{"formula": "C3H4O3N (C2/c, 123 K)", "source": "measured", "unit cell": "9.18 Å³ per atom"}
{"formula": "SrSi1.9898Ga0.0102 (P4332)", "source": "measured", "unit cell": "a = 6.536 Å"}
{"formula": "CaLaFe2O6 (P-1)", "source": "measured", "unit cell": "12.11 Å³ per atom"}
{"formula": "ZrTiTe4 (P2/m)", "source": "measured", "unit cell": "c = 6.55 Å"}
{"formula": "AsH8CNO3 (P21, 100 K)", "source": "measured", "unit cell": "9.49 Å³ per atom"}
{"formula": "Nb2Se (C2/m)", "source": "measured", "unit cell": "18.51 Å³ per atom"}
{"formula": "CaIrO3 (Cmcm, 205 K)", "source": "measured", "unit cell": "a = 3.136 Å, b = 9.882 Å, c = 7.299 Å, 11.31 Å³ per atom"}
{"formula": "MgZrMo3O12 (Pna21, 298 K)", "source": "measured", "unit cell": "a = 9.574 Å, b = 9.49 Å, c = 13.174 Å, 17.60 Å³ per atom"}
{"formula": "Sr2TbRuO6 (P21/c, powder)", "source": "measured", "unit cell": "a = 5.788 Å, b = 5.811 Å"}
{"formula": "RbMnF4 (P21/c, 293 K)", "source": "measured", "unit cell": "a = 6.05 Å"}
{"formula": "NdB6 (Pm-3m)", "source": "measured", "unit cell": "a = 4.118 Å, 9.98 Å³ per atom"}
{"formula": "La0.9Ca0.1GaO2.95 (Pnma, 94% dense)", "source": "measured", "unit cell": "a = 5.481 Å, b = 7.761 Å, c = 5.512 Å"}